Experimental results

When Rb2WCl6 (Fm-3m, powder) is measured, the highest zone-centre phonon is 348 cm⁻¹.
Researchers measured Na5Gd(WO4)4 (I41/a, powder) and found that its highest zone-centre phonon is 935 cm⁻¹.
Researchers measured Mg2Sn (Fm-3m, film, 300 K) and found that its highest zone-centre phonon is 220 cm⁻¹.
When SrC6 (P63/mmc, stage-1 graphite intercalation compound, 300 K) is measured, the highest zone-centre phonon is 1510 cm⁻¹.